{"formula": "Zr4Os2N (Fd-3m, powder)", "source": "lab-measured", "unit cell": "a = 12.37 Å"}
{"formula": "La3FeGaSe7 (P63, powder)", "source": "lab-measured", "unit cell": "a = 10.504 Å"}
{"formula": "BaCoO3 (P-6m2)", "source": "lab-measured", "unit cell": "a = 5.645 Å, c = 4.752 Å, 13.11 Å³ per atom"}
{"formula": "MgNiMo3O8 (P63mc, 1.5 K)", "source": "lab-measured", "unit cell": "a = 5.752 Å, c = 9.856 Å"}
{"formula": "Gd2O3 (I213)", "source": "lab-measured", "unit cell": "a = 10.81 Å, 15.79 Å³ per atom"}
{"formula": "C6H7NBr2 (P21/c, 133 K)", "source": "lab-measured", "unit cell": "12.32 Å³ per atom"}
{"formula": "TiNiO3 (R-3)", "source": "lab-measured", "unit cell": "a = 5.044 Å, c = 13.82 Å, 10.15 Å³ per atom"}
{"formula": "PtSn4 (Ccce, 298 K)", "source": "lab-measured", "unit cell": "c = 6.382 Å"}
{"formula": "CaFeO3 (Pnma, powder, 300 K)", "source": "lab-measured", "unit cell": "a = 5.35 Å, b = 7.54 Å, c = 5.33 Å"}
{"formula": "AgCO2 (P21/c, 300 K)", "source": "lab-measured", "unit cell": "12.44 Å³ per atom"}
{"formula": "AlAsO4 (P3121, low-quartz type, 300 K)", "source": "lab-measured", "unit cell": "a = 5.028 Å, c = 11.228 Å"}
{"formula": "Mn7Pb3O15 (Cmc21)", "source": "lab-measured", "unit cell": "a = 17.28 Å, b = 9.98 Å, c = 13.55 Å, 11.68 Å³ per atom"}
{"formula": "Cs7U8V2ClO32 (Pmmn)", "source": "lab-measured", "unit cell": "a = 11.773 Å, b = 21.458 Å, c = 7.495 Å, 18.93 Å³ per atom"}
{"formula": "ZrC0.87 (Fm-3m)", "source": "lab-measured", "unit cell": "a = 4.7 Å"}
{"formula": "SiO2 (Cm, powder, 298 K)", "source": "lab-measured", "unit cell": "a = 10.336 Å, b = 15.018 Å, c = 8.864 Å"}
{"formula": "PdSbSe (P213)", "source": "lab-measured", "unit cell": "a = 6.318 Å"}
{"formula": "C5H9 (P21/c, 100 K)", "source": "lab-measured", "unit cell": "7.68 Å³ per atom"}
{"formula": "Sr2Nd(FeO3)3 (C2/c, 80 K)", "source": "lab-measured", "unit cell": "b = 5.48 Å"}
{"formula": "VC0.876 (Fm-3m)", "source": "lab-measured", "unit cell": "a = 4.165 Å"}
{"formula": "Li4H4Rh (I4/m)", "source": "lab-measured", "unit cell": "a = 6.36 Å"}
{"formula": "Ru2CrGe (Fm-3m, powder)", "source": "lab-measured", "unit cell": "a = 5.971 Å"}
{"formula": "Ir0.33Rh0.67 (Fm-3m)", "source": "lab-measured", "unit cell": "a = 3.813 Å"}
{"formula": "V12Al3C8 (P63/mcm)", "source": "lab-measured", "unit cell": "a = 5.088 Å, c = 22.983 Å"}
{"formula": "CuCrS2 (R3m, powder, layered rhombohedral, ordered, hexagonal setting)", "source": "lab-measured", "unit cell": "a = 3.48 Å, c = 18.689 Å"}
{"formula": "NdGdAl2O6 (Pnma, 295 K)", "source": "lab-measured", "unit cell": "a = 5.292 Å"}
{"formula": "Ho4CdIr (F-43m, powder)", "source": "lab-measured", "unit cell": "a = 13.48 Å"}
{"formula": "Ba4Ti13O30 (Cmce)", "source": "lab-measured", "unit cell": "a = 17.062 Å, b = 9.862 Å, c = 14.051 Å, 12.58 Å³ per atom"}
{"formula": "LiCu2O2 (Pnma, orthorhombic, Pnma setting)", "source": "lab-measured", "unit cell": "c = 12.4 Å"}
{"formula": "C4H7O6N3 (P21/c, 100 K)", "source": "lab-measured", "unit cell": "10.06 Å³ per atom"}
{"formula": "EuAl2Ge2 (P-3m1)", "source": "lab-measured", "unit cell": "a = 4.214 Å, c = 7.32 Å"}
{"formula": "Cs4U3Si4O17 (C2/m, 293 K)", "source": "lab-measured", "unit cell": "17.72 Å³ per atom"}
{"formula": "C3H2ONI (P21/c, 120 K)", "source": "lab-measured", "unit cell": "14.70 Å³ per atom"}